The band gap of YbTe is approximately 1.8 eV. The conduction band of Ag₂Te lies approximately 0.06 eV above its valence band. Consider Li₂GeTeO₆, which has a band gap of 4.65 eV. For USbTe, the band gap is zero. The band gap of NdTe₂ (0.48 eV) is narrower than that of Ge₂Sb₂Te₅ (0.5 eV).